Table 5. Gap of some solids
Material	E_g (eV)
CeAuAl3	0
Al0.08In1.92Se3	1.8